Cs2Sn2Br3I3 is known to have a band gap of 1.56 eV.

It takes 4.52 eV to lift an electron across the band gap of scandium(III) iodate.

Ho2Al3Si2 has no band gap: it is a metal.

Consider holmium(III) oxide, which has a band gap of 5.3 eV.